InBr is a semiconductor whose bandgap is 2.13 eV.

For Cs₂TeBr₄I₂, the bandgap is 1.73 eV.

PbBr₂ is a wide-gap material with a bandgap of 4.23 eV.

E_g(AgBr) = 2.6 eV.

Cs₄PbBr₆ (E_g = 3.9 eV) is a wide-gap material.

CsPbBr2.1Cl0.9 possesses a bandgap of about 2.47 eV.